Laboratory data

Ba3NbGa3(SiO7)2 (P321, 296 K) by measurement -> unit cell a = 8.511 Å, c = 5.194 Å